The forbidden gap in SnZrSe3 amounts to about 1.07 eV. It takes 1.27 eV to lift an electron across the forbidden gap of Ga2SeTe2. Sr2GaO3CuSe is known to have a forbidden gap of 1.86 eV. For Ba4SiSb2Se11, E_g = 1.43 eV. The valence and conduction bands of Pb0.97Ge0.03Se are separated by about 0.25 eV. How wide is the forbidden gap in Ga2.5As1.5Se1.5? It's 1.6 eV.